Reported measurements

formula & method & unit cell \\
\hline
SnIr (P63/mmc) & experiment & a = 3.98 Å, c = 5.56 Å, 19.1 Å³ per atom \\
Si2Pb3O7 (R-3c) & experiment & a = 10.13 Å, c = 38.68 Å, 15.9 Å³ per atom \\
B13N2 (R-3m, powder, rhombohedral, boron carbide type, hexagonal setting) & experiment & a = 5.45 Å, c = 12.25 Å \\
Sc2TeSe2O10 (P21/c, 298 K) & experiment & 14.6 Å³ per atom \\
LiPO3 (Pc) & experiment & 11.5 Å³ per atom \\
ErPbAu (F-43m) & experiment & a = 6.69 Å, 25.0 Å³ per atom \\
In0.8Ni0.2TaO3.9 (P2/c) & experiment & b = 5.76 Å \\
Hf2AlC (P63/mmc) & experiment & a = 3.28 Å, c = 14.36 Å \\
Ru(CO)4 (Ibam, powder, 295 K) & experiment & a = 7.06 Å \\
NaAlSiO4 (P213) & experiment & a = 7.37 Å, 14.3 Å³ per atom \\
Ni0.286Au0.714 (Fm-3m, nanostructure) & experiment & a = 3.95 Å \\
C26H17F2NO4 (P-1, 173 K) & experiment & a = 9.31 Å, b = 9.59 Å, c = 12.07 Å \\